Table 5. Gap of some solids
Material	$E_g$ (eV)
Al₂₃O₂₇N₅	6.2
AgAlS₂	3.13
CeCuAl₃	0
LaAlO₃	5.6
CuAlSe₂	2.67
TaAl	0